CuTe2I exhibits a band gap of 1.2 eV.

Cu2CdGeS3.2Se0.8 possesses a band gap of 1.88 eV.

The band gap in cesium tribromocuprate(II) (CsCuBr3) amounts to approximately 1.8 eV.

Cu3YSe3's band gap is 0.88 eV.

Cu2PbSiS4's band gap is around 1.69 eV.

How wide is the band gap in Hf3Fe(CuS4)2? It's approximately 0.22 eV.

Sr0.95Ti0.995Cu0.005O3 is a wide-gap material. Its band gap is 3.3 eV.

CsCu2Br3 is known to have a band gap of 3.89 eV.

NaZrCuS3 is a semiconductor whose band gap is 1.4 eV.

Cu3SbSe4's band gap is around 0.31 eV.